Reported measurements

## MgSiO3 (Pnma, orthorhombic perovskite (Pbnm), (Pbnm setting, 300 K)
Measured results
elastic constant C55: 148 GPa

## Mg0.8Li0.1Sc0.1SiO3 (Pbcn, 295 K)
Measured results
elastic constant C55: 44 GPa

## MgSiO3 (Pbca)
Measured results
elastic constant C55: 83 GPa

## Bi2Ga4O9 (Pbam, 295 K)
Measured results
elastic constant C55: 49.3 GPa

## MgSiO3 (Pnma)
Measured results
elastic constant C55: 147 GPa